Eg(ZnCd₂Se₃) = 1.99 eV.

CeZn is a metal (Eg = 0 eV).

The accepted value for the band gap of Cs₂ZnGe₃S₈ is around 3.32 eV.

How wide is the band gap in trizinc diarsenide (Zn₃As₂)? It's approximately 0.93 eV.